Band gap
- Cs2SnAs2Se9: 1.45 eV
- La4Se3O4: 1.89 eV
- Hf0.3Ti0.7Se2: 0.1 eV
- SnS1.6Se0.4: 1.9 eV
- BaFe1.79Se3: 0.3 eV
- CuGa0.25In0.75Se2: 1.13 eV